Some typical values of the bandgap are 1.32 eV for BiSeI and 2.02 eV for Bi4Br3IO4.